ZnSnP14
Band gap: 1.6 eV

molybdenum monophosphide (MoP)
Band gap: 0 eV

palladium diphosphide
Band gap: 0.65 eV

copper selenophosphate (Cu3PSe4)
Band gap: 1.35 eV

Li3AlP2
Band gap: 2.75 eV

BaRh2P2
Band gap: 0 eV

K2BaP2S6
Band gap: 4.1 eV

protactinium metal
Band gap: 0 eV

lead(II) selenate
Band gap: 4.3 eV

Pb2VO2(SeO3)2Cl
Band gap: 2.41 eV